Some typical values of the band gap are 0 eV for Pb₄Pt, 0.28 eV for Pb0.94Ge0.06Se, 2.38 eV for PbGa₂S₄, 0.31 eV for lead(II) telluride (PbTe), 3.71 eV for H₄Pb₃C₄Br₄O₄, 4.96 eV for Mg₃Pb₃TeP₂O₁₄, 2.22 eV for Rb₄Pb(PSe₄)₂, 2.5 eV for Pb₄SCl₆, 4.83 eV for RbPb₂Cl₅ and 0 eV for InPb.